Bandgap
- MgZn5: 0 eV
- Li0.02Mg0.99Zr0.99N2: 2.0 eV
- Ca2MgSi2O7: 7.0 eV
- MgWO4: 4.06 eV